| Crystal | Eg (eV) |
|---|---|
| Ba3In2O5Cu2S1.5Se0.5 | 1.65 |
| Cu₃YS₃ | 1.78 |
| Sr₃Sc₂Cu₂Se₂O₅ | 2.9 |
| Cu₂OSeO₃ | 2.5 |
| Cu0.9Ni0.1 | 0 |
| Li₃CuO₃ | 0.88 |
| Cu2Sn0.5Si0.5S3 | 1.4 |
| CuSCN | 3.5 |
| Cu₃LiSn₂O₆ | 2.2 |
| UCu₂Si₂ | 0 |